Some typical values of the band gap are 0 eV for Nb3Bi, 1.79 eV for bismuthyl iodide, 0 eV for CsBi2 and 3.47 eV for NaBi(WO4)2.